{"formula": "MnO2 (P42/mnm, 298.15 K)", "source": "experimental", "standard entropy [J/(mol K)]": 53.1}
{"formula": "FeTiO3 (R-3, 298.15 K)", "source": "experimental", "standard entropy [J/(mol K)]": 108.9}
{"formula": "Fe2SiO4 (Fd-3m, 298 K)", "source": "experimental", "standard entropy [J/(mol K)]": 140.2}
{"formula": "SrF2 (Fm-3m, 298.15 K)", "source": "experimental", "standard entropy [J/(mol K)]": 82.11}
{"formula": "Fe0.99O (Fm-3m, powder, wüstite, 298 K)", "source": "experimental", "standard entropy [J/(mol K)]": 60.46}
{"formula": "Eu (Im-3m, 298.15 K)", "source": "experimental", "standard entropy [J/(mol K)]": 77.8}
{"formula": "FeAg2SnS4 (I-42m, powder, 298 K)", "source": "experimental", "standard entropy [J/(mol K)]": 273}
{"formula": "Fe3O4 (Fd-3m, 298.15 K)", "source": "experimental", "standard entropy [J/(mol K)]": 146.4}
{"formula": "Li2TiO3 (C2/c, 298.15 K)", "source": "experimental", "standard entropy [J/(mol K)]": 91.74}
{"formula": "Al2SiO4F2 (Pnma, topaz, 298.15 K)", "source": "experimental", "standard entropy [J/(mol K)]": 105.4}
{"formula": "CaH2 (Pnma, 298.15 K)", "source": "experimental", "standard entropy [J/(mol K)]": 41.4}
{"formula": "Ge2Bi2Te5 (P-3m1, polycrystal, 298 K)", "source": "experimental", "standard entropy [J/(mol K)]": 453.5}
{"formula": "U (Cmcm, 298.15 K)", "source": "experimental", "standard entropy [J/(mol K)]": 50.2}
{"formula": "Ca2Nb2O7 (P21, 298.15 K)", "source": "experimental", "standard entropy [J/(mol K)]": 212.4}
{"formula": "Gd2O3 (C2/m, 298.15 K)", "source": "experimental", "standard entropy [J/(mol K)]": 157.1}
{"formula": "FeAs2 (Pnnm, 298.15 K)", "source": "experimental", "standard entropy [J/(mol K)]": 80.1}
{"formula": "Ag (Fm-3m, 298.2 K)", "source": "experimental", "standard entropy [J/(mol K)]": 42.56}
{"formula": "KO2 (I4/mmm, 298.15 K)", "source": "experimental", "standard entropy [J/(mol K)]": 116.7}
{"formula": "TlNO3 (Pnma, 298.15 K)", "source": "experimental", "standard entropy [J/(mol K)]": 160.7}
{"formula": "FeSb2O4 (P42/mbc, 298.15 K)", "source": "experimental", "standard entropy [J/(mol K)]": 187.1}
{"formula": "EuCl3 (P63/m, 298.15 K)", "source": "experimental", "standard entropy [J/(mol K)]": 144.1}
{"formula": "Mg(OH)2 (P-3m1, 298.15 K)", "source": "experimental", "standard entropy [J/(mol K)]": 63.25}
{"formula": "Au2S (Pn-3m, 298.15 K)", "source": "experimental", "standard entropy [J/(mol K)]": 139.2}
{"formula": "GdCl3 (P63/m, 298.15 K)", "source": "experimental", "standard entropy [J/(mol K)]": 151.4}
{"formula": "Mg2SiO4 (Imma, 298 K)", "source": "experimental", "standard entropy [J/(mol K)]": 86.38}
{"formula": "Pd4S (P-421c, 298.15 K)", "source": "experimental", "standard entropy [J/(mol K)]": 180.7}